EuCu2SnSe4 is characterized by a band gap of approximately 1.55 eV. Copper iron tin sulphide ($E_g$ = 1.5 eV) is a semiconductor. The band gap is 3.76 eV in Sn0.97Ni0.03O2, against 1.38 eV in Cs2SnI5.28Cl0.72. With a band gap of around 1.71 eV, Cs2Sn2IBr5 is a semiconductor. Tin dichloride has a band gap of 3.9 eV.